KBa₂Ta₃O₁₀'s bandgap is about 3.5 eV. How wide is the bandgap in KCeSe₄? It's approximately 1.59 eV. The bandgap in KSnAs amounts to around 0.65 eV. E_g(potassium tetratitanate) = 3.54 eV.